The bandgap of IrNb is 0 eV, as it is metallic.

For Ba8Al2IrO14, the bandgap is 0.7 eV.

What is the bandgap of Ir3Si5Y2? It has none, as it is a metal.

UIr2 is a metal, with no bandgap.

LaIr2Si2 is a metal ($E_g$ = 0 eV).

LaIrSi3 is a metal ($E_g$ = 0 eV).